| Material | Band-gap energy (eV) |
|---|---|
| Cd3Se3O10 | 4.39 |
| BaTa2O6 | 4.1 |
| TbO2 | 2.0 |
| BiAgOS | 1.5 |
| PrMnO3 | 1.0 |
| Zn3Pb3TeV2O14 | 3.68 |